Take the band gap of Li₂PbSiS₄ to be about 2.51 eV. Pb3.0SBr1.2I2.8 possesses a band gap of 2.26 eV.